| Material | Band gap (eV) |
|---|---|
| BaBi2Nb2O9 | 3.3 |
| V2PO5 | 0.48 |
| CuAl0.75Ga0.25O2 | 3.17 |
| Li2Nd2Ti3O10 | 3.65 |
| WO3 | 2.7 |
| Gd3Ga3Al2O12 | 5.96 |
| Li2O | 8.0 |
| Lu0.5Nd0.5VO4 | 3.65 |
| ZnFe2O4 | 1.9 |
| SrTaO2N | 2.1 |